The conduction band of PbHg3Ti4O12 lies 2.12 eV above its valence band. Eg(La2PbSe4) = 1.26 eV. AuPb3 is metallic, so its band gap is 0 eV. Eg(Pb2Se2O7) = 3.49 eV. CsPbBr2.4Cl0.6 has a 2.41 eV band gap. Take the band gap of Pb2NbO2(SeO3)2Cl to be 3.67 eV.